The band gap in Ga0.2In0.8P amounts to 1.54 eV.

For Ga0.2In0.8Sb, the band gap is around 0.23 eV.

Nb5Ga3 is metallic, so its band gap is 0 eV.

With a band gap of 0.6 eV, FeAsSe is a semiconductor.

The conduction band of CeFe2Al10 lies around 0.06 eV above its valence band.

Take the band gap of FeGa2.466Al0.534 to be around 0.35 eV.